With a band gap of approximately 0.2 eV, KHgSb is a narrow-gap material. For ZnHg₃S₂Cl₄, the band gap is approximately 2.65 eV. Mercury selenogallate (HgGa₂Se₄) is known to have a band gap of 1.95 eV. Another example is HgBi₂S₄, with a band gap of approximately 1.41 eV. For Cs₂HgSe₂, the band gap is about 2.9 eV. Take the band gap of mercury chromium selenide (HgCr₂Se₄) to be 0.84 eV. It takes about 0.41 eV to lift an electron across the band gap of Hg0.85Mn0.15Se. It takes 1.9 eV to lift an electron across the band gap of AgHgAsS₃. BaHgSnSe₄ is a semiconductor whose band gap is 1.98 eV. Hg₃Zr is metallic, so its band gap is 0 eV.